Band-gap energy
- TlFeTe2: 0.42 eV
- Zn0.1Cd0.9Te0.1S0.9: 2.16 eV
- Ag2SnTe3: 0.08 eV
- CuTeI: 1.4 eV